Experimental results

When Rh (Fm-3m, film, Fuchs) is measured, the product of resistivity and mean free path is 4.5 10⁻¹⁶ Ω m².